{"formula": "Co0.75Mn0.25Fe2O4 (Fd-3m, 5 K)", "source": "measured", "saturation moment per atom [μB]": 0.4232}
{"formula": "VPt3 (I4/mmm, 4.2 K)", "source": "measured", "saturation moment per atom [μB]": 0.025}
{"formula": "LiNi0.5Mn1.5O4 (P4332, powder, cation-ordered cubic spinel, 2 K)", "source": "measured", "saturation moment per atom [μB]": 0.4571}
{"formula": "MnSb2O6 (P321, powder, trigonal chiral layered, 2.4 K)", "source": "measured", "saturation moment per atom [μB]": 0.5444}
{"formula": "Co1.7MnGa1.3 (Fm-3m, 5 K)", "source": "measured", "saturation moment per atom [μB]": 0.59}
{"formula": "Fe0.9667Ga0.3333 (P63/mmc, 5 K)", "source": "measured", "saturation moment per atom [μB]": 1.554}
{"formula": "Co1.4MnGa1.6 (Fm-3m, 5 K)", "source": "measured", "saturation moment per atom [μB]": 0.1525}
{"formula": "La0.7Sr0.3MnO3 (R-3c, film, perovskite)", "source": "measured", "saturation moment per atom [μB]": 0.7}
{"formula": "MnCoP (Pnma, powder)", "source": "measured", "saturation moment per atom [μB]": 1.01}
{"formula": "GaV4Se8 (R3m, rhombohedral lacunar spinel)", "source": "measured", "saturation moment per atom [μB]": 0.06462}
{"formula": "PrPd2P2 (I4/mmm, ThCr2Si2-type tetragonal, 2 K)", "source": "measured", "saturation moment per atom [μB]": 0.42}
{"formula": "Ni50Mn27In11.5Ga11.5 (Fm-3m, 6 K)", "source": "measured", "saturation moment per atom [μB]": 1.045}
{"formula": "Co1.2Mn1.8Ga (F-43m, 5 K)", "source": "measured", "saturation moment per atom [μB]": 0.61}
{"formula": "EuPtSi3 (I4mm, tetragonal BaNiSn3-type, 2 K)", "source": "measured", "saturation moment per atom [μB]": 1.36}
{"formula": "Fe3Se4 (C2/m, powder)", "source": "measured", "saturation moment per atom [μB]": 0.1286}
{"formula": "Fe2MnGe (P63/mmc, hexagonal DO19, 5 K)", "source": "measured", "saturation moment per atom [μB]": 1.212}
{"formula": "CrSiTe3 (R-3, layered van der Waals honeycomb, 2 K)", "source": "measured", "saturation moment per atom [μB]": 0.6}
{"formula": "PrCo9Si4 (I4/mcm, 2 K)", "source": "measured", "saturation moment per atom [μB]": 0.2325}
{"formula": "Co2MnSn0.75Sb0.25 (Fm-3m, 5 K)", "source": "measured", "saturation moment per atom [μB]": 1.265}
{"formula": "Co1.25Mn0.75FeGe (Fm-3m, 5 K)", "source": "measured", "saturation moment per atom [μB]": 1.155}
{"formula": "Mg0.6Ni0.4Fe2O4 (Fd-3m, 5 K)", "source": "measured", "saturation moment per atom [μB]": 0.2171}
{"formula": "DyAl2 (Fd-3m, 2 K)", "source": "measured", "saturation moment per atom [μB]": 3.317}
{"formula": "Cr2HgS4 (Fd-3m, 2 K)", "source": "measured", "saturation moment per atom [μB]": 0.8571}
{"formula": "Cr4PtGa17 (R3m, rhombohedral half-Heusler-type with breathing pyrochlore Cr lattice, 2 K)", "source": "measured", "saturation moment per atom [μB]": 0.04545}